| Compound | Band gap (eV) |
|---|---|
| Ce₃Pt₃Sb₄ | 0.08 |
| LaAgSb₂ | 0 |
| SbTeI | 1.28 |
| Sb1.97Cr0.03Te3 | 0.17 |
| InSb₂Se₄Br | 1.35 |
| Cd(SbO₃)₂ | 3.48 |
| Ca6Sb0.94Bi1.06N2 | 1.1 |
| SbSeBr | 1.84 |
| GaAs0.5Sb0.5 | 0.81 |
| Ca₅Sb₂(NH)₂ | 1.88 |